Measured properties

V2Al20.2 (Fd-3m, doped, Mg3Ge2Al18-variant, cubic, 0 K) by measurement -> bulk modulus 87.7 GPa
KCl (Fm-3m, 298 K) by measurement -> bulk modulus 17.3 GPa
Eu2ZnSb2 (P63/mmc, ceramic, hexagonal, Zn site half occupied) by measurement -> bulk modulus 34.6 GPa
Cr2GaC (P63/mmc, powder) by measurement -> bulk modulus 188 GPa
Al2O3 (R-3c) by measurement -> bulk modulus 255 GPa
FeS2 (Pnnm, powder) by measurement -> bulk modulus 146.5 GPa
YPt3B (P4mm, powder) by measurement -> bulk modulus 185 GPa
SrO (Fm-3m, powder) by measurement -> bulk modulus 91.3 GPa
SiN2 (Pa-3) by measurement -> bulk modulus 354 GPa
Mg(HO)2 (P-3m1) by measurement -> bulk modulus 42 GPa
Ti3AlC2 (P63/mmc, 295 K) by measurement -> bulk modulus 165 GPa
Sc0.7Zr0.3F3.3 (Pm-3m, 298 K) by measurement -> bulk modulus 70 GPa
NaNbF6 (Fm-3m, powder) by measurement -> bulk modulus 14.6 GPa
LiFePO4 (Pnma, powder, olivine, 300 K) by measurement -> bulk modulus 99 GPa
BaO (Fm-3m, powder) by measurement -> bulk modulus 72 GPa
SnSe (Pnma, powder, alpha-SnSe, GeS type, orthorhombic Pnma) by measurement -> bulk modulus 31.1 GPa
Bi12SiO20 (I23, powder) by measurement -> bulk modulus 63 GPa
GdFe2 (Fd-3m, powder) by measurement -> bulk modulus 104 GPa
NiAl (Pm-3m) by measurement -> bulk modulus 158 GPa
MgSiO3 (Pnma, orthorhombic distorted perovskite, 300 K) by measurement -> bulk modulus 251 GPa
Fe7C3 (Pbca, orthorhombic, 300 K) by measurement -> bulk modulus 165 GPa
Bi2Mn4O10 (Pbam, powder) by measurement -> bulk modulus 138 GPa
EuSe (Fm-3m) by measurement -> bulk modulus 52 GPa
CuInS2 (I-42d) by measurement -> bulk modulus 75 GPa
TaV2 (Fd-3m) by measurement -> bulk modulus 194 GPa
Eu2O3 (Ia-3, nanostructure, cubic C-type) by measurement -> bulk modulus 149.3 GPa
BaSe (Fm-3m) by measurement -> bulk modulus 43.4 GPa
SnO2 (P42/mnm, 298 K) by measurement -> bulk modulus 212.3 GPa
TaCrO4 (P42/mnm) by measurement -> bulk modulus 181 GPa
KFe4Sb12 (Im-3, powder, filled skutterudite, 300 K) by measurement -> bulk modulus 77 GPa
SiO2 (C2/c, polycrystal) by measurement -> bulk modulus 94 GPa
MnNiGa (P63/mmc, powder, hexagonal, low-pressure, 300 K) by measurement -> bulk modulus 93.7 GPa